Table 1. Band gap of some solids
Material	$E_g$ (eV)
Ag2O	1.2
GdAl3(BO3)4	7.08
Ba2GdSbO6	4.46
Ag2SeO3	3.72
BiCuSO	1.07
CsBe2BO3F2	8.23
ErMnO3	1.6
Al2O3 (sapphire)	9.0
BiCoO3	1.7
Bi2YO4Cl	2.5